Pb5Sb4S11
Forbidden gap: 1.32 eV

PbBi4Te7
Forbidden gap: 0.2 eV

PbTl2
Forbidden gap: 0 eV

Ca3PbN
Forbidden gap: 0 eV

Pb3Se2Br2
Forbidden gap: 1.48 eV

thallium lead triiodide (TlPbI3)
Forbidden gap: 2.3 eV

Pb2GeS4
Forbidden gap: 2.29 eV

PbBi2O6
Forbidden gap: 1.92 eV

Cu2PbSiS4
Forbidden gap: 1.69 eV

RbPbPSe4
Forbidden gap: 2.07 eV